RhTa has a band gap of 0 eV. It is a metal. Consider LaMg0.6667Ta0.3333O3, which has a band gap of 4.6 eV. CrTaO₄ is characterized by a band gap of 2.82 eV. Mn₄Ta₂O₉ is known to have a band gap of 3.5 eV.